Laboratory data

When Mg3P2O8 (P21/c) is measured, the unit cell is 10.99 Å³ per atom.
When Ca5P3O12F (P63/m) is measured, the unit cell is a = 9.37 Å, c = 6.883 Å.
When Ca2TaFeO6 (Pnma) is measured, the unit cell is a = 5.542 Å, b = 7.757 Å, c = 5.443 Å.
When SrSmCuS3 (Pnma, 298 K) is measured, the unit cell is a = 10.428 Å, b = 3.986 Å, c = 12.932 Å, 22.40 Å³ per atom.
Researchers measured LiFeP2O7 (P21) and found that its unit cell is 11.51 Å³ per atom.
When Y2Si2O7 (C2/m, powder) is measured, the unit cell is a = 6.875 Å, b = 8.97 Å, c = 4.721 Å.
When Nd2NiO4 (I4/mmm) is measured, the unit cell is a = 3.854 Å, c = 12.214 Å, 12.96 Å³ per atom.
When C7H12O2 (P-1, 292 K) is measured, the unit cell is 7.96 Å³ per atom.
When MnTl2As2S5 (Cmce) is measured, the unit cell is a = 15.34 Å, b = 7.608 Å, c = 16.651 Å, 24.29 Å³ per atom.
Researchers measured Al0.05Ti0.3167V0.3167Nb0.3167 (Im-3m, bcc solid solution) and found that its unit cell is a = 3.203 Å.
Researchers measured ScCoGe2 (Pbam) and found that its unit cell is a = 9.186 Å, b = 10.102 Å, c = 7.958 Å, 15.38 Å³ per atom.
When Zr6V5Al7 (P63/mmc, 295 K) is measured, the unit cell is a = 5.31 Å, c = 8.668 Å.
When C7ClF4N (Pca21, 180 K) is measured, the unit cell is a = 11.785 Å, b = 6.23 Å, c = 10.033 Å.
When Eu2Si5Pt3 (Ibam, 293 K) is measured, the unit cell is a = 10.007 Å, b = 11.666 Å, c = 6.001 Å, 17.51 Å³ per atom.
Researchers measured Pr2B2MoO9 (P-1, 291 K) and found that its unit cell is 12.74 Å³ per atom.
When HgC4F6 (P-1, 110 K) is measured, the unit cell is 13.73 Å³ per atom.